Li2RuO3
Bandgap: 0.11 eV

Lu2SO2
Bandgap: 4.48 eV

Ti0.995V0.005O2
Bandgap: 3.21 eV

BaTa2O6
Bandgap: 4.1 eV

Sr2Ta2O7
Bandgap: 4.6 eV

Sr2NiTeO6
Bandgap: 3.71 eV

BaNbO(IO3)5
Bandgap: 3.64 eV

Cd2GeO4
Bandgap: 3.15 eV

RbNdTa2O7
Bandgap: 4.54 eV

Pr2TeO6
Bandgap: 3.7 eV